| Compound | E_g (eV) |
|---|---|
| SrFe2P2 | 0 |
| Sr3Ti2O7 | 3.2 |
| strontium yttrium tantalate | 4.7 |
| SrNb2V2O11 | 2.01 |